Cd4P2Cl3 is a semiconductor with a band gap of approximately 2.21 eV. Ga0.2In0.8P is a semiconductor. Its band gap is 1.54 eV. What is the band gap of LaFePO? It has none, as it is a metal. Another example is GaP0.2As0.8, with a band gap of 1.65 eV. The accepted value for the band gap of As0.41P0.59 is 0.19 eV. PRuTi is a metal ($E_g$ = 0 eV). The band gap of Ag6Ge10P12 is about 0.76 eV. The conduction band of Li6PS5Cl lies about 3.88 eV above its valence band. Rb2CdP2Se6 is known to have a band gap of 2.58 eV. How wide is the band gap in TlBiP2S6? It's about 1.81 eV.